Values from experiment

Experiments find that V1.94Ho0.06O5 (Pmmn, doped, orthorhombic (JCPDS 41-1426), UV-vis absorption) has an optical gap of 2.2 eV.

Experiment gives WS1.87Se0.31 (P63/mmc, film, 1 layer, optical absorption edge) an optical gap of 1.9 eV.

Experiment gives In1.92W0.08O3 (Ia-3, film, UV-visible transmission) an optical gap of 3.6 eV.

Experiments find that CsI (Pm-3m, three-photon spectroscopy, 9 K) has an optical gap of 5.9 eV.

Experiments find that Cd0.98Bi0.02O (Fm-3m, film, optical absorption) has an optical gap of 2.6 eV.

Experiments find that LaCl3 (P63/m, luminescence excitation spectrum, 10 K) has an optical gap of 6.5 eV.

Experiment gives Cs2NaBiCl6 (Fm-3m, powder, diffuse reflectance) an optical gap of 3.1 eV.

Experiment gives Sr2SnO4 (Cmce, roughly, at an unstated temperature, by optical absorption) an optical gap of 4.6 eV.